For LuRhO3, the forbidden gap is approximately 2.2 eV.

Another example is CsHf0.5W1.5O6, with a forbidden gap of 3.5 eV.

Ti0.995Cu0.005O2 possesses a forbidden gap of 3.17 eV.

How wide is the forbidden gap in Sr3Fe2Cl2O5? It's 2.2 eV.

With a forbidden gap of 3.47 eV, Cu6Ge6O18 is a wide-gap material.

Bi4O7 is a semiconductor. Its forbidden gap is 1.82 eV.

Consider CaMnGe2O6, which has a forbidden gap of approximately 3.44 eV.

How wide is the forbidden gap in SbO2? It's 3.26 eV.

La4Ti3O12's forbidden gap is around 3.9 eV.

The accepted value for the forbidden gap of LaTiO3 is 0.2 eV.